CsAgCl2 is a wide-gap material with a forbidden gap of 4.17 eV.

The accepted value for the forbidden gap of CoCl2 is around 3.35 eV.